Table 6. Band gap of some solids
Material	Eg (eV)
TaTe2	0
TbMn2O5	1.4